Er(FeGe)₂ has no band gap: it is a metal. MgEr₂S₄ has a wider band gap (2.38 eV) than erbium manganite (ErMnO₃) (1.6 eV). The conduction band of TlErP₂Se₆ lies about 2.13 eV above its valence band.